By experiment, one obtains for Ti0.52Mo0.48N0.68 (Fm-3m) a nanoindentation hardness of 27.9 GPa.
Measurements on Ta0.68V0.32C (Fm-3m, load 0.006 N) yield a nanoindentation hardness of 32.7 GPa.